SmOCl is a wide-gap material. Its forbidden gap is about 4.74 eV. What is the forbidden gap of Cs2In2Cl6? It is around 3.0 eV. Consider Li6PS5Cl, which has a forbidden gap of 3.88 eV. TlCl exhibits a forbidden gap of 3.2 eV.